The band gap is 3.8 eV for Cs3Cu2I5, 3.89 eV for CsCu2Br3, 2.52 eV for Cs3Bi1.6Sb0.4Br9 and 9.9 eV for CsF.